Band gap
- InSb2S4Cl: 1.8 eV
- HgIn2S4: 2.0 eV